The gap is 2.02 eV for Cs2FeP2Se6, 2.06 eV for samarium ferrite, 2.1 eV for ytterbium ferrite (YbFeO3), 0 eV for triiron aluminide (Fe3Al), 1.18 eV for FeSi4P4 and 2.17 eV for LaBiFe2O6.